Band gap
- Pb₂VO₂(SeO₃)₂Cl: 2.41 eV
- BaPb₃: 0 eV